The band gap of GeLaPt is 0 eV, as it is metallic.

For LaNiAl, the band gap is zero.

For LaGdCuO4, E_g = 1.8 eV.

The conduction band of LaFS0.11Se0.89 lies approximately 2.23 eV above its valence band.

For lanthanum diantimonide, the band gap is zero.

Lanthanum monoselenide is a metal, with no band gap.